Table 7. Gap of some solids
Material	$E_g$ (eV)
Ne	21.58
CaNi2	0
Ni	0
Ni3CuN	0
DyNiSb	0.13
Ni3V2O8	2.29
Ni3Se4	0
Ni2Mo3O8	1.7
NiNb2O6	2.2
NiCr2O4	1.8